La2S3 is a semiconductor with a bandgap of 2.8 eV.

Going from ZrS3 to Sr2FeGe2S6O, the bandgap rises from 2.1 eV to 2.24 eV.

The bandgap of La2CuSbS5 is 2.06 eV.

For BiAgOS, the bandgap is about 1.5 eV.

For Sn2S3, Eg = 1.1 eV.

CuIr2S4 is known to have a bandgap of 0.15 eV.

SiSn2S4 (Eg = 2.0 eV) is a semiconductor.

Consider La5As2S9Cl3, which has a bandgap of 2.87 eV.

For NaSn0.5Fe0.5S2, the bandgap is 1.5 eV.